PbGa4S7 is known to have a forbidden gap of 3.08 eV. For LaMg6Ga6S16, Eg = 3.0 eV.